Some typical values of the band-gap energy are 5.1 eV for LiNiPO₄, 1.84 eV for LiGa0.55In0.45Te2, 3.65 eV for Li₅AlSe₄, 4.13 eV for Li₄GeS₄, 0.7 eV for Li₃Bi and 2.23 eV for LiCu₃TiS₄.